Some typical values of the band gap are 2.2 eV for LaSeF (P4/nmm) and 0 eV for LaNi₉Si₄.